For EuIr4In2Ge4, E_g = 0.26 eV.

With a gap of 0.5 eV, Eu3In2P4 is a semiconductor.